For KAl0.33Te1.67O6, E_g = 2.05 eV. It takes 8.1 eV to lift an electron across the energy gap of AlPO4. FeGa2.724Al0.276 is a narrow-gap material with an energy gap of 0.42 eV. The energy gap of CaGdAlO4 is 4.5 eV.